Values from experiment

- Ba0.42Ni4Sb8.2Sn3.8 (Im-3, 98% dense, elastic): Debye temperature (measured) 266 K
- Au2Pb0.951 (Pbcn, calorimetric): Debye temperature (measured) 133 K